The band gap of ScGa3 is 0 eV, as it is metallic.

For BiGaTeO6, Eg = 3.49 eV.

It takes about 2.7 eV to lift an electron across the band gap of GaFeO3.

What is the band gap of LiGaGe2Se6? It is around 2.64 eV.

HgGaInS4 has a 2.41 eV band gap.

Ho3GaS6 has a band gap of 3.03 eV.

In0.7Ga0.3As is a semiconductor. Its band gap is about 0.58 eV.

The valence and conduction bands of AgGaGe2Se6 are separated by 2.15 eV.

Ga0.995B0.005Se and zinc gallium selenide (ZnGa2Se4) have band gaps of 1.96 and 2.2 eV, respectively.